Cs3Sb is a semiconductor whose band gap is around 1.6 eV.

CsIO2F2 is characterized by a band gap of around 4.5 eV.